Table 9. Energy gap of some solids
Material	Eg (eV)
InS	1.9
CsCuS₆	2.2
KCu₃S₂	1.46
KAg₂PS₄	2.92